In is a metal (E_g = 0 eV). For SrIn2O4, E_g = 3.6 eV. CeIrIn5 has a band gap of 0 eV. It is a metal. InTe is a narrow-gap material whose band gap is 0.22 eV. TlInGe2Se6 is a semiconductor with a band gap of 2.38 eV. KInSn2S6 possesses a band gap of about 2.17 eV. Ba2YInSe5 has a 2.31 eV band gap. CuCd2InSe4 is known to have a band gap of around 1.05 eV. Al0.44In0.56P exhibits a band gap of around 2.33 eV. Consider Li2In2GeS6, which has a band gap of 3.45 eV.